CeCu3Al2 is a metal, with no bandgap. CuAlBr4 exhibits a bandgap of around 4.39 eV. The bandgap of AlNb2 is 0 eV, as it is metallic. What is the bandgap of LiCaAlF6? It is approximately 12.65 eV.